As measured, C5H8O4 (C2/c, 298 K) is found to have a unit cell of 9.13 Å³ per atom.
Ho5Rh2In4 (Pbam, polycrystal, 295 K) was studied experimentally, and its unit cell equals c = 3.585 Å.
CoNiSi (Pnma, powder) was studied experimentally, and its unit cell equals c = 7.084 Å.
NiMn2Sn (Fm-3m, 295 K) was studied experimentally, and its unit cell equals a = 6.103 Å.